ScCuCa0.05O2 possesses a band gap of 3.93 eV. Sr2Ti0.6Mn0.4O4 is characterized by a band gap of about 1.8 eV. Going from HoVO4 to Nd2Hf2O7, the band gap rises from 3.79 eV to 5.0 eV.